barium zirconate (BaZrO3)
Energy gap: 5.3 eV

BaZr0.92Fe0.08O3
Energy gap: 3.2 eV

ScV0.3P0.7O4
Energy gap: 3.94 eV

Ba2ScTaO6
Energy gap: 4.66 eV

InOOH
Energy gap: 3.7 eV

Sr2MoO4
Energy gap: 0 eV